Experimental results

compound, source, value [K]
"CrSiTe3 (R-3): Ferromagnetic Curie temperature of undoped CrSiTe3, from magnetisation in 0.1 T along c (reference for Ge substitution on the Si site)", measured, 33
"CuGeO3 (Pmma): Néel temperature of the antiferromagnetic order induced by replacing 4% of the Cu with Ni, where no spin-Peierls transition is seen (undoped CuGeO3 has no Néel order)", measured, 3.8
"Al(FeB)2 (Cmmm): Curie temperature of AlFe2B2: ferromagnetic order (easy axis a) sets in below it, by a second-order transition from the paramagnet", measured, 274
"Co3(SnS)2 (R-3m): Ferromagnetic Curie temperature (moments along c) of an unsubstituted Co3Sn2S2 crystal, the x = 0 reference of the Co3Sn2S2-xSex series", measured, 181.6